Some typical values of the energy gap are 1.9 eV for ZFO, 2.15 eV for Gd₂FeSbO₇, 1.5 eV for BaFe₂(PO₄)₂, 0 eV for PrFe₄P₁₂, 0.06 eV for iron monosilicide (FeSi), 0 eV for Tm(FeGe)₂, 0.55 eV for PbFe₂Te₄, 0.2 eV for iron diarsenide, 0.53 eV for copper iron sulfide and 0.05 eV for UFe₄P₁₂.